Table 4. Forbidden gap of some solids
Material	$E_g$ (eV)
Si₄Al₂O₂N₆	6.2
HfN	0